With a band gap of 0.27 eV, Mg3Sb1.4Bi0.6 is a narrow-gap material.

What is the band gap of Ti4MnBi2? It has none, as it is a metal.

GdV2BiO8 is a semiconductor with a band gap of approximately 2.6 eV.

How wide is the band gap in Bi3O4Cl? It's about 2.8 eV.

Bi2Te1.584S1.416 is known to have a band gap of 0.2 eV.

Take the band gap of Bi0.3Sb1.7Te3 to be 0.2 eV.

GdFe2BiO6 is a semiconductor whose band gap is about 1.8 eV.

The band gap in BiGaTeO6 amounts to 3.49 eV.

Another example is NaBiO3, with a band gap of about 2.6 eV.

Take the band gap of Bi2Se3 to be 0.27 eV.